Band-gap energy
- SrFe4As12: 0 eV
- Sr2CaTeO6: 3.75 eV
- SrAl2O4: 6.5 eV
- Sr2MgSi2O7: 7.0 eV